MnAl2O4 (Fd-3m) was studied experimentally, and its shear modulus equals 89 GPa.
Mg2Si0.49Sn0.5Bi0.01 (Fm-3m, 295 K) was studied experimentally, and its shear modulus equals 36 GPa.
As measured, Co (P63/mmc) is found to have a shear modulus of 77 GPa.
Na0.968Ca0.032Al0.968Mg0.032Si2O6 (C2/c) was studied experimentally, and its shear modulus equals 84 GPa.